The accepted value for the bandgap of iron pyroborate (Fe2B2O5) is 3.6 eV. What is the bandgap of Cs3BAs2? It is approximately 1.8 eV. With a bandgap of approximately 2.0 eV, silicon triboride is a semiconductor. Nb3B4 has a bandgap of 0 eV. It is a metal.